Laboratory data

HfB2 (P6/mmm, polycrystal, 91.4% dense) | measured | unit cell a = 3.133 Å, c = 3.463 Å
ThCu2 (P6/mmm) | measured | unit cell a = 4.37 Å, c = 3.45 Å, 19.02 Å³ per atom
LiCd2HSe2O7 (P21/c) | measured | unit cell 13.23 Å³ per atom
MgV2O4 (Fd-3m) | measured | unit cell a = 8.432 Å
Zr0.8692Sc0.1308O1.9346 (P42/nmc, nanostructure) | measured | unit cell c = 5.114 Å
LuAu (Pm-3m) | measured | unit cell a = 3.495 Å, 21.35 Å³ per atom
Na2ZrMo3O12 (C2/c) | measured | unit cell 12.60 Å³ per atom
CaFe5O7 (Cmcm) | measured | unit cell a = 3.052 Å, b = 10.041 Å, c = 17.966 Å, 10.59 Å³ per atom
LiAlO2 (R-3m) | measured | unit cell a = 2.799 Å, c = 14.18 Å
Eu4Bi2O (I4/mmm) | measured | unit cell a = 4.954 Å, c = 17.367 Å
C5H4Br2OS2 (C2/c, 100 K) | measured | unit cell a = 14.903 Å, b = 7.88 Å, c = 7.401 Å
PrZn3P3 (P63/mmc) | measured | unit cell a = 4.04 Å, c = 19.979 Å
Ba2YCu3O7 (Pmmm) | measured | unit cell a = 3.821 Å, b = 3.885 Å, c = 11.676 Å, 13.33 Å³ per atom
YPtIn (P-62m) | measured | unit cell c = 3.846 Å
LiGaSi2O6 (C2/c, 323 K) | measured | unit cell 10.13 Å³ per atom
CsYbF3 (Pm-3m) | measured | unit cell a = 4.61 Å